Sr₃B₆Rh₈ has no bandgap: it is a metal. Sr0.5Rb0.5BiO3 has a bandgap of 0 eV. It is a metal. How wide is the bandgap in Li₂SrGeS₄? It's 3.75 eV. Take the bandgap of Sr₂ScO₃CuSe to be 2.95 eV. For SrCdSiS₄, the bandgap is about 3.61 eV. Take the bandgap of SrAl₁₂O₁₉ to be 7.6 eV. How wide is the bandgap in Sr₃SbN? It's 1.15 eV. SrBiClO₂ is a wide-gap material whose bandgap is 3.5 eV. Sr₂ScO₃CuS's bandgap is 3.17 eV. BaSrInO₃F possesses a bandgap of 4.08 eV.